YVO4 possesses a bandgap of approximately 3.7 eV.

Zn2InGaO5 has a bandgap of 3.23 eV.

SrGa2O4 is a wide-gap material whose bandgap is 4.7 eV.

Take the bandgap of Cu6Si6O18 to be approximately 3.52 eV.

ZrTiO4 is a wide-gap material whose bandgap is about 3.65 eV.

How wide is the bandgap in Ba2CdTeO6? It's about 3.3 eV.